NaYbS₂'s band gap is 2.7 eV.

La0.75Y0.25 is a metal (Eg = 0 eV).

Ir₃Y is a metal (Eg = 0 eV).

YCrB₄ possesses a band gap of about 0.2 eV.

For Y₂Mo₄O₁₅, the band gap is 3.5 eV.

Rh₂Y₃ is a metallic conductor, and has no band gap.